composition, source, unit cell
"La0.67Sr0.33MnO3 (R-3c, rhombohedral perovskite, hexagonal setting, 100 K)", measured, "a = 5.503 Å, c = 13.369 Å"
BaCaC2O6 (P31m), measured, "a = 17.436 Å, c = 6.13 Å, 13.45 Å³ per atom"
"As0.97Sb0.03 (Pmn21, doped, orthorhombic Pnm2_1 arsenic, Pnm2_1 setting)", measured, "a = 3.629 Å, b = 10.119 Å, c = 10.315 Å"
"AlB6H21C6N2O13 (Cc, 293 K)", measured, 9.49 Å³ per atom
"Cu0.75Zn0.25Cr2Se4 (Fd-3m, 295 K)", measured, a = 10.379 Å
"Ca2ScTaO6 (P21/c, powder)", measured, "a = 5.511 Å, b = 5.641 Å"
Y3ReO8 (P21/c), measured, 12.09 Å³ per atom
Gd5(GeSb)2 (Cmce), measured, "a = 15.172 Å, b = 7.982 Å, c = 7.98 Å"